| Material | Forbidden gap (eV) |
|---|---|
| Cu3NbS3.2Se0.8 | 2.43 |
| PrMo₆S₈ | 0 |